| Material | $E_g$ (eV) |
|---|---|
| Nb₂InC | 0 |
| NbPRh | 0 |
| NiNb₂O₆ | 2.2 |
| Sr₂YNbO₆ | 3.9 |